SrNi2As2
Bandgap: 0 eV

InAs
Bandgap: 0.36 eV

AsPd5
Bandgap: 0 eV

Fe2As
Bandgap: 0 eV